| Compound | Band gap (eV) |
|---|---|
| Na2SrGeS4 | 3.8 |
| NaGe3P3 | 2.06 |
| NaSn0.5Fe0.5S2 | 1.5 |
| sodium tetrathiophosphate (Na3PS4) | 4.05 |
| Na2Ta4O11 | 4.3 |
| Na0.5Bi2.5Nb2O9 | 3.46 |
| NaEr(MoO4)2 | 3.69 |
| NaAl(MoO4)2 | 4.5 |
| NaInSnS4 | 2.4 |
| Li0.2Na0.8AsSe2 | 1.57 |